Ca2SnS4 is characterized by a forbidden gap of approximately 2.32 eV.

Ca3Al2Ge3O12 has a 6.0 eV forbidden gap.

CaRuO3 has a forbidden gap of 0 eV. It is a metal.

Going from CaCd2P2 to Ca2CuO2Cl2, the forbidden gap rises from 1.58 eV to 2.04 eV.

CaIr2 has no forbidden gap: it is a metal.

Ca3GeO is known to have a forbidden gap of approximately 0.8 eV.

CaRh2 is a metal, with no forbidden gap.

Take the forbidden gap of Ca5Al2Sb6 to be 0.5 eV.

For CaGaSi, the forbidden gap is zero.